In0.93Ga0.07As exhibits a band gap of approximately 0.48 eV.

Zn0.51Ga0.49N0.49O0.51 has a band gap of around 2.65 eV.

Consider gallium monoarsenide, which has a band gap of 1.42 eV.

For Ga4Fe3, the band gap is zero.

Going from LiGa0.55In0.45Te2 to gallium iodate, the band gap rises from 1.84 eV to 3.94 eV.

BaGa2SnSe6 exhibits a band gap of about 1.95 eV.

EuGa2Te4 has a 1.1 eV band gap.

The valence and conduction bands of LiGaGe2Se6 are separated by around 2.64 eV.

Take the band gap of CsGaS3 to be around 2.78 eV.